Consider FeP2, which has a forbidden gap of 0.37 eV. Another example is Ca5(PO4)2(SiO4), with a forbidden gap of 5.16 eV. It takes 0.32 eV to lift an electron across the forbidden gap of FeP4. YP is a semiconductor. Its forbidden gap is around 1.0 eV. The forbidden gap of Co(SiP)3 is approximately 1.46 eV. For TiOsP, the forbidden gap is zero.